Reported measurements

According to lab measurements, TeO2 (P41212, 0 K) has an elastic constant C66 of 72.9 GPa.
According to lab measurements, URu2Si2 (I4/mmm, 4.2 K) has an elastic constant C66 of 126 GPa.
In the laboratory, AlPO4 (P3121) shows an elastic constant C66 of 27.9 GPa.
In the laboratory, Ti (P6/mmm, 300 K) shows an elastic constant C66 of 44.4 GPa.
According to lab measurements, Mn3Ge (P63/mmc, hexagonal kagome, antiferromagnetic, 300 K) has an elastic constant C66 of 43 GPa.
In the laboratory, UPt3 (P63/mmc) shows an elastic constant C66 of 83.67 GPa.
In the laboratory, GaSe (P-6m2) shows an elastic constant C66 of 36.3 GPa.
According to lab measurements, GeO2 (P3121) has an elastic constant C66 of 21.5 GPa.
In the laboratory, TiB2 (P6/mmm) shows an elastic constant C66 of 302.7 GPa.
In the laboratory, YNi2B2C (I4/mmm, 300 K) shows an elastic constant C66 of 143 GPa.
According to lab measurements, CaWO4 (I41/a, 1.5 K) has an elastic constant C66 of 40.3 GPa.
In the laboratory, NaAlSi3O8 (P-1) shows an elastic constant C66 of 33.6 GPa.
According to lab measurements, Sr2RuO4 (I4/mmm, tetragonal layered perovskite, 4 K) has an elastic constant C66 of 65.5 GPa.
In the laboratory, UPt3 (P63/mmc, at room temperature, by resonant ultrasound spectroscopy, on a single crystal) shows an elastic constant C66 of 83.7 GPa.